With a band gap of around 3.08 eV, RbSn2Br5 is a wide-gap material. Cs3(Sb0.43Bi0.57)2Br9 is a semiconductor. Its band gap is approximately 2.11 eV. Another example is CsSnI2Br, with a band gap of about 1.4 eV. It takes around 1.48 eV to lift an electron across the band gap of Pb3Se2Br2. How wide is the band gap in HgBr2? It's 3.6 eV. DyOBr has a wider band gap (5.41 eV) than Cs3Bi0.8Sb1.2Br9 (2.45 eV). For LaBr3, the band gap is approximately 5.3 eV. SrIBr has a wider band gap (5.7 eV) than CsPbBr2.1Cl0.9 (2.47 eV).